Some typical values of the gap are 3.72 eV for Li0.9Zn0.1Ge1.9Ga0.1N3, 0 eV for LaNiBN, 2.65 eV for Zn0.51Ga0.49N0.49O0.51, 0 eV for Ca₂InN, 0 eV for LaPtBN, 3.1 eV for Li0.1Zn0.9Ge1.1Ga0.9N3, 2.7 eV for CuNi(CN)₄, 1.3 eV for Cu(NCS)₂, 4.32 eV for ZnCN₂ and 5.0 eV for Si₂Al₄O₄N₄.